FePS has a band gap of about 0.25 eV. Consider MgEr₂S₄, which has a band gap of 2.38 eV. E_g(Tl₂S) = 1.2 eV. Consider Cu₂GeS₃, which has a band gap of 1.59 eV.